OsSiZr has a band gap of 0 eV. It is a metal. What is the band gap of pentasilver orthoperiodate (Ag5IO6)? It is about 1.4 eV.